Sn2SbS1.8Se0.2I3 (E_g = 1.6 eV) is a semiconductor.

Cs2SnCl5.77Br0.23 has a bandgap of 4.63 eV.